CuBr has a 2.99 eV bandgap.

CuSbSe2 is a semiconductor with a bandgap of 1.1 eV.

UCuSn is metallic, so its bandgap is 0 eV.

The bandgap is 2.4 eV in CuGa3S5, against 1.42 eV in CsCuZrS3.

CsCuCe2S6 is characterized by a bandgap of approximately 2.0 eV.